For strontium metaniobate, $E_g$ = 4.18 eV.

How wide is the band gap in strontium pyroniobate (Sr₂Nb₂O₇)? It's about 3.9 eV.

With a band gap of 10.4 eV, LiSAF (LiSrAlF₆) is an insulator.

Ca₃Co₄Sn₁₃ has a band gap of 0 eV. It is a metal.